| Material | Band gap (eV) |
|---|---|
| Cd0.9Zn0.1Te | 1.57 |
| CeZn3P3 | 0.37 |
| Ca2ZnN2 | 1.6 |
| LaZnPO | 1.5 |